Table 6. Band gap of some solids
Material	Eg (eV)
LaGdCuO4	1.8
GdBrH2	2.66
gadolinium sesquichloride (Gd2Cl3)	0.85
GdV2BiO8	2.6
Gd3Sc2Ga3O12	6.4
gadolinium sesquioxide (Gd2O3)	5.3